B6Si is known to have an energy gap of about 0.5 eV. For magnesium silicon arsenide (MgSiAs2), the energy gap is 1.83 eV. The conduction band of Li2PbSiS4 lies about 2.51 eV above its valence band. BaYSi4N7 has an energy gap of approximately 4.9 eV.